The bandgap in La2O3 amounts to around 6.0 eV.

LaFe0.5Mo0.5O3 is a semiconductor. Its bandgap is about 2.03 eV.

The valence and conduction bands of NaLa(WO4)2 are separated by 4.07 eV.

Consider La5Cu6O4S7, which has a bandgap of 2.0 eV.

Ge5La is metallic, so its bandgap is 0 eV.

It takes 4.7 eV to lift an electron across the bandgap of BaLa2ZnO5.

Cs2NaLa0.995Ce0.005Br6 has a bandgap of about 5.95 eV.

For LaSO, the bandgap is 2.56 eV.

LaRh3 is a metal, with no bandgap.

LaGaS2O's bandgap is 3.0 eV.